SrHfO3
Band-gap energy: 6.1 eV

Gd3Al5O12
Band-gap energy: 5.87 eV

Zn3Ta2O8
Band-gap energy: 4.5 eV

Lu2O3
Band-gap energy: 5.5 eV

ScV0.2P0.8O4
Band-gap energy: 4.18 eV

K2Fe4O7
Band-gap energy: 1.44 eV

ThO2
Band-gap energy: 5.75 eV

LuFe2O4
Band-gap energy: 0.5 eV

Sr2Ti0.6Mn0.4O4
Band-gap energy: 1.8 eV

Co0.6Zn0.4Fe2O4
Band-gap energy: 1.32 eV